Take the band gap of CsYSiS4 to be 3.8 eV.

For yttrium palladium bismuthide (YPdBi), the band gap is around 0.1 eV.